Laboratory data

In the laboratory, H7C2SN3 (P21/c, 200 K) shows a unit cell of 9.46 Å³ per atom.
According to lab measurements, CuH10SO9 (P-1, 100 K) has a unit cell of a = 5.968 Å, b = 6.096 Å, c = 10.637 Å.
According to lab measurements, TbTiTaO6 (Pnma) has a unit cell of a = 10.979 Å, b = 7.39 Å, c = 5.242 Å.
According to lab measurements, TlCr5Se8 (C2/m) has a unit cell of 20.76 Å³ per atom.
In the laboratory, Ca2NI (R-3m) shows a unit cell of a = 3.809 Å, c = 21.795 Å.
In the laboratory, YNi3 (R-3m, polycrystal) shows a unit cell of a = 4.978 Å, c = 24.448 Å.
In the laboratory, MoSe2 (P63/mmc, monolayer, hexagonal monolayer, 77 K) shows a unit cell of a = 3.3 Å.
In the laboratory, Ba2Co(OH)6 (P21/c, 298 K) shows a unit cell of b = 6.227 Å.
In the laboratory, CeRuPO (P4/nmm, tetragonal ZrCuSiAs type) shows a unit cell of c = 8.259 Å.
According to lab measurements, La3Ni4P4O2 (I4/mmm, powder, tetragonal Pr3Cu4P4O2-type, 298 K) has a unit cell of a = 4.011 Å, c = 26.181 Å.
In the laboratory, NaDyS2 (R-3m, powder) shows a unit cell of a = 3.979 Å, c = 19.898 Å.
In the laboratory, Sr2P2O7 (Pnma) shows a unit cell of a = 8.91 Å, b = 5.404 Å, c = 13.105 Å, 14.34 Å³ per atom.
According to lab measurements, BaSm2ZnO5 (Pnma, powder) has a unit cell of a = 12.588 Å, b = 5.812 Å, c = 7.204 Å.
According to lab measurements, UBrN (P4/nmm) has a unit cell of a = 3.944 Å, c = 7.95 Å, 20.61 Å³ per atom.
In the laboratory, Cd0.32Mg0.68Te (F-43m) shows a unit cell of a = 6.45 Å.
According to lab measurements, C11H4F3NO4S (P-1, 200 K) has a unit cell of a = 6.212 Å.